Cs2CdGe3Se8 is a semiconductor. Its gap is about 2.49 eV.

How wide is the gap in Zn0.92Cd0.08Se? It's approximately 2.61 eV.

The gap in SrCd2P2 amounts to 1.29 eV.

Zn0.1Cd0.9Te0.1S0.9 has a gap of around 2.16 eV.